CaZn2N2 and Mn0.47Zn0.53SiN2 have band gaps of 1.9 and 3.8 eV, respectively. ZnBi12O20 has a 2.69 eV band gap. Another example is CsZnLaTe3, with a band gap of approximately 2.12 eV. The conduction band of FeZnMo3O8 lies 1.2 eV above its valence band. Cd0.37Zn0.63Se exhibits a band gap of 2.23 eV. Zinc gallium selenide's band gap is about 2.2 eV. What is the band gap of Cu2.09Zn1.06Ge0.95Se4? It is 1.31 eV. Eg(Ca(ZnSb)2) = 0.26 eV. How wide is the band gap in Cd0.877Zn0.123Te? It's 1.58 eV.